Measured properties

Task: give the experimental result for Ce3InC0.934N0.025 (Pm-3m, 298 K).
Answer: resistivity 160 μΩ cm

Q: What resistivity has been measured for TiC (Fm-3m, 295 K)?
A: 68 μΩ cm.